For strontium monoselenide (SrSe), Eg = 3.81 eV. Take the forbidden gap of CsCdYSe3 to be about 2.54 eV. The conduction band of Tl4SnSe4 lies 1.5 eV above its valence band. Ruthenium diselenide (RuSe2) is a semiconductor with a forbidden gap of approximately 0.9 eV. Rhodium diselenide (RhSe2) exhibits a forbidden gap of approximately 0.6 eV. It takes 1.57 eV to lift an electron across the forbidden gap of Ag2BaGeSe4. RbTb2CuSe4 is characterized by a forbidden gap of around 1.62 eV. Gd4Ti(SeO)4 has a forbidden gap of 0.38 eV. For tantalum diselenide (TaSe2), the forbidden gap is zero. With a forbidden gap of 0.14 eV, SnTe(PbSe)4 is a narrow-gap material.